What is the bandgap of BIT (Bi4Ti3O12)? It is 3.1 eV.

ScCuCa0.05O2 is a wide-gap material with a bandgap of approximately 3.93 eV.

With a bandgap of 3.0 eV, molybdenum(VI) oxide (MoO3) is a semiconductor.

Ba8Al2IrO14 is a semiconductor. Its bandgap is about 0.7 eV.

Take the bandgap of C7H8N2O2 to be 2.49 eV.

Tellurium(VI) oxide has a bandgap of around 3.25 eV.